Experimental results

Experiments find that YB2C2 (P4/mbm, polycrystal) has a Young's modulus of 207 GPa.
Experiments find that Zr2Ni (I4/mcm, polycrystal) has a Young's modulus of 76.82 GPa.
Experiment gives FePt (P4/mmm, 293 K) a Young's modulus of 237.2 GPa.
Experiments find that TaCrO4 (P42/mnm) has a Young's modulus of 268 GPa.
Experiments find that Ti0.89Mo0.11 (Im-3m, beta (bcc solid solution)) has a Young's modulus of 109.2 GPa.
Experiment gives SiC (F-43m) a Young's modulus of 448 GPa.
Experiment gives ZrB2 (P6/mmm, polycrystal, 97% dense) a Young's modulus of 495 GPa.
Experiments find that NbN (Fm-3m) has a Young's modulus of 387 GPa.
Experiments find that Dy2O3 (Ia-3, powder) has a Young's modulus of 186 GPa.
Experiments find that Ga2O3 (C2/m) has a Young's modulus of 209.3 GPa.
Experiment gives Si0.82Ge0.18 (Fd-3m, film) a Young's modulus of 146 GPa.
Experiments find that PbGa6Te10 (P3121, polycrystal) has a Young's modulus of 36.8 GPa.